Values from experiment

When C5H12ONCl (P21/c, 190 K) is measured, the unit cell is 8.8 Å³ per atom.

When Mn0.8Fe0.2CoGe (P63/mmc, 295 K) is measured, the unit cell is c = 5.28 Å.

When Ir0.9Co0.1O2 (P42/mnm) is measured, the unit cell is a = 4.5 Å, c = 3.15 Å.

Researchers measured C10H4F2O2S (Pnma, 120 K) and found that its unit cell is a = 19.84 Å.

Researchers measured C11H10N2O (Cc, 273 K) and found that its unit cell is 9.1 Å³ per atom.

When Ca4NdB3O10 (Cm, powder, 295 K) is measured, the unit cell is a = 8.13 Å, b = 16.06 Å, c = 3.59 Å.

Researchers measured SbP2H18C6Cl3 (P21/c, 173 K) and found that its unit cell is 11.7 Å³ per atom.

When Na3B5SO8 (P21/c) is measured, the unit cell is 11.4 Å³ per atom.

Researchers measured CsTaPS6 (P21/c, 293 K) and found that its unit cell is 26.4 Å³ per atom.

Researchers measured CsFeBr4 (Pnma, powder) and found that its unit cell is a = 12.19 Å, b = 7.51 Å, c = 9.88 Å.

When Ca3Al2H12O12 (Ia-3d, 100 K) is measured, the unit cell is a = 12.54 Å, 8.5 Å³ per atom.

Researchers measured PbSe0.503S0.497 (Fm-3m) and found that its unit cell is a = 6.05 Å.

When Hg(SCN)2 (C2/m) is measured, the unit cell is a = 10.88 Å, b = 4.04 Å, c = 6.43 Å.

Researchers measured Li13Ga21Cu6 (Im-3) and found that its unit cell is a = 13.57 Å, 15.6 Å³ per atom.

Researchers measured LiPd2Ge (Fm-3m, powder, Heusler L21, 300 K) and found that its unit cell is a = 6.01 Å.

When TmAgGa (Imma) is measured, the unit cell is a = 4.48 Å, b = 6.93 Å, c = 7.79 Å.